Reported measurements

| formula | value [relative change in d002 per unit H/V ratio], measured |
|---|---|
| V (Im-3m, film, 100 nm, 400 K): Out-of-plane lattice expansion per unit H/V atomic ratio for dilute interstitial hydrogen (tetrahedral sites, below about 0.07 H/V) in a 100 nm V(001) film clamped in plane by its substrate, at 400 K; positive means expansion | 0.1189 |